Eg(Ti3N4) = 0.93 eV. Zn2PN3 is known to have a band gap of about 3.7 eV.